Values from experiment

By experiment, one obtains for Mn0.2Fe0.8NiGe (P63/mmc) a unit cell of a = 4.03 Å, c = 5.12 Å.